Some typical values of the bandgap are 3.8 eV for NGO (NdGaO3), 3.85 eV for Li0.016Ni0.984O, 3.2 eV for PGO, 5.16 eV for Ca5(PO4)2(SiO4), 2.18 eV for Bi4O5I2, 2.2 eV for Sr3Fe2Cl2O5, 1.55 eV for trisilver arsenate, 3.22 eV for cobalt(II) tantalate (CoTa2O6), 2.59 eV for Bi5O7I and 2.64 eV for EuV2BiO8.